## LaNbO4 (C2/c, powder, 298 K): Enthalpy of formation from the binary oxides (La2O3, Nb2O5) at 25 °C per mole of unsubstituted monoclinic LaNbO4, the x = 0 reference of the LaNb1-xSbxO4 series (negative is exothermic; ±1.5)
Measured results
value: -132.3 kJ/mol

## Si3N4 (P31c, powder): Enthalpy of the transformation from beta-Si3N4 (P63/m, not the P31c alpha phase) to cubic spinel Si3N4 (Fd-3m), H(spinel) minus H(beta), per mole of Si3N4; positive means spinel lies higher. The uncertainty is ±9.6 kJ/mol
Measured results
value: 80.2 kJ/mol

## SiO2 (P3121, moganite, 298 K): SiO2(quartz) -> SiO2(moganite) at 298 K, per mole SiO2; extrapolated to 100% moganite
Measured results
value: 3.4 kJ/mol

## SrFeO3 (Pm-3m): Standard enthalpy of filling one oxygen vacancy (1/2 O2 + vacancy + 2 Fe3+ -> O2- + 2 Fe4+) in cubic SrFe0.9V0.1O3-δ, with 10% of Fe replaced by V, at 1023-1223 K; negative means exothermic. The source quotes -102 ± 6 kJ/mol for undoped SrFeO3-δ
Measured results
value: -98.4 kJ/mol

## Cu (Fm-3m): Heat released when a metastable fcc Cu-Fe solid solution with 51 at.% Fe decomposes into fcc Cu and bcc Fe on heating to 923 K, per mole of alloy; positive means the solid solution lies higher in enthalpy than the separated phases
Measured results
value: 9.7 kJ/mol

## TiO2 (P42/mnm, powder): Enthalpy of the transition from bulk anatase to bulk rutile, H(rutile) - H(anatase), per mole of TiO2; negative means rutile lies lower (uncertainty 0.9 kJ/mol)
Measured results
value: -1.7 kJ/mol

## AlNi3 (Pm-3m, polycrystal, 1512 K): Partial molar enthalpy of mixing of Ni in γ'-(Ni,Pt)3Al with 10.0 at.% Pt replacing Ni (24.2 at.% Al) at 1512 K, per mole of Ni, relative to pure solid Ni; positive is endothermic
Measured results
value: 6.7 kJ/mol